Consider CrAg(PS3)2, which has a band gap of 1.32 eV.

The band gap of Ag3AuSe2 (0.9 eV) is narrower than that of AgF (2.8 eV).

The valence and conduction bands of Ag2GeS3 are separated by 1.98 eV.